The conduction band of BaAl₂B₂O₇ lies around 6.19 eV above its valence band.

BaPtSi₃ is a metallic conductor, and has no bandgap.